YGeAu
Band gap: 0 eV

ScAu
Band gap: 0 eV

AuTeI
Band gap: 0.9 eV

Ta3Au
Band gap: 0 eV

La3Sb4Au3
Band gap: 0.15 eV

CsAu(IO3)4
Band gap: 2.6 eV

Cu3Au
Band gap: 0 eV

LaAuSb2
Band gap: 0 eV

LaIn4Au2
Band gap: 0 eV

CaAu5
Band gap: 0 eV